BaIrO3
Band gap: 0.15 eV

BaMg3SiN4
Band gap: 4.0 eV

BaO
Band gap: 4.0 eV

BaPtSi3
Band gap: 0 eV

BaTiSe3
Band gap: 0.2 eV

BaCu3InS4
Band gap: 2.02 eV